AsPd₅ has no band gap: it is a metal. For Ga0.25Al0.75As, the band gap is about 2.0 eV. Another example is SiAs, with a band gap of 1.45 eV. Ga0.877In0.123As0.112Sb0.888 is a semiconductor with a band gap of 0.58 eV.